LaTe is a metal (E_g = 0 eV).

With a band gap of 9.7 eV, LaF3 is an insulator.

With a band gap of approximately 2.0 eV, CuLa3GeSe7 is a semiconductor.

With a band gap of approximately 6.0 eV, La2O3 is an insulator.

E_g(LaOBr) = 5.35 eV.

La7Ni3 has a band gap of 0 eV. It is a metal.